Q: What unit cell has been measured for In2Te3 (F-43m)?
A: a = 18.5 Å, 35.18 Å³ per atom.

Task: give the experimental result for C8H9I3O2Te (P-1, 293 K).
Answer: unit cell 15.50 Å³ per atom

Q: What unit cell has been measured for K2TaCl6 (P4/mnc, tetragonal, 100 K)?
A: a = 6.849 Å, c = 10.248 Å.

Task: give the experimental result for YH18C3S3O18F9 (P63/m).
Answer: unit cell a = 13.52 Å, c = 7.653 Å, 11.65 Å³ per atom

Q: What unit cell has been measured for Tm0.1Y1.9O3 (Ia-3)?
A: a = 10.595 Å.

Q: What unit cell has been measured for Cd0.92Ga0.08O (Fm-3m, film)?
A: a = 4.691 Å.

Task: give the experimental result for Sc3OsC4 (Immm, powder).
Answer: unit cell a = 3.328 Å, b = 4.48 Å, c = 12.359 Å

Q: What unit cell has been measured for Tl4SnTe3 (I4/mcm)?
A: a = 8.82 Å, c = 13.01 Å.

Q: What unit cell has been measured for CsCu4S3 (P4/mmm)?
A: a = 3.975 Å, c = 9.689 Å.

Task: give the experimental result for Hf3P3Pd4 (Pnma, 295 K).
Answer: unit cell a = 16.34 Å, b = 3.787 Å, c = 9.954 Å, 15.40 Å³ per atom

Task: give the experimental result for LiAlSi4O10 (P2/c).
Answer: unit cell 13.25 Å³ per atom

Q: What unit cell has been measured for MnH8C6O4 (C2/c, 120 K)?
A: 9.66 Å³ per atom.

Task: give the experimental result for KNdW2O8 (C2/m).
Answer: unit cell 13.91 Å³ per atom

Task: give the experimental result for CaB6 (Pm-3m).
Answer: unit cell a = 4.145 Å, 10.17 Å³ per atom

Task: give the experimental result for C4H4O2 (P21).
Answer: unit cell a = 7.887 Å, b = 7.121 Å, c = 3.937 Å

Task: give the experimental result for C5H9N5S (P21/c, 120 K).
Answer: unit cell 9.12 Å³ per atom

Task: give the experimental result for Sb4P4H12N2O19 (P-1, 298 K).
Answer: unit cell 11.53 Å³ per atom

Task: give the experimental result for BaZn2As2 (I4/mmm, film).
Answer: unit cell c = 13.541 Å

Task: give the experimental result for CrNi2.21 (Fm-3m).
Answer: unit cell a = 3.564 Å

Q: What unit cell has been measured for Al(BMo)2 (Cmmm)?
A: a = 3.061 Å, b = 11.42 Å, c = 3.143 Å.

Task: give the experimental result for Dy3Ni2In4 (P-6, powder).
Answer: unit cell a = 7.699 Å, c = 3.745 Å

Task: give the experimental result for CH2ON (P21/c, 293 K).
Answer: unit cell 9.66 Å³ per atom

Q: What unit cell has been measured for SrAs3 (C2/m)?
A: b = 7.63 Å.

Task: give the experimental result for Eu4Mo4O11 (Pbam, 293 K).
Answer: unit cell a = 10.835 Å, b = 16.048 Å, c = 5.704 Å, 13.05 Å³ per atom